The band gap in Mn(BiTe₂)₂ amounts to 0.17 eV.

Zn0.88Mn0.12Te's band gap is about 2.32 eV.